Values from experiment

[measured] SiC (F-43m, zinc blende (3C, beta)): elastic constant C12 = 142 GPa
[measured] NbV (Im-3m): elastic constant C12 = 117.4 GPa
[measured] Zr (P63/mmc): elastic constant C12 = 72.8 GPa